Band gap
- Nb2CCl2: 0 eV
- nickel dichloride: 4.7 eV
- Cs2NaVCl6: 2.64 eV
- copper(I) chloride (CuCl): 3.4 eV
- BiSbYO4Cl: 2.35 eV
- Hg4BiSe2Cl5: 2.53 eV